The bandgap is 0 eV for vanadium aluminum carbide, 2.39 eV for Pb2V2Se2O11, 0 eV for IrV2, 1.31 eV for manganese(II) metavanadate, 0 eV for Al10V, 3.65 eV for Lu0.5Nd0.5VO4, 3.55 eV for tricalcium divanadate, 0 eV for OV3Zr3, 2.9 eV for Mg2YVO6 and 3.87 eV for trilithium vanadate.